Measured properties

Al2SiO5 (Pnma): Increase in sillimanite's unit-cell volume per 10 mol% Fe2SiO5 component (positive is expansion; Fe3+ replaces Al, not Si), projected from a fit to ten natural samples with at most 1.82 wt% Fe2O3, relative to 331.15 Å3 for the iron-free cell | lab-measured | value 1.66 % per 10 mol% Fe2SiO5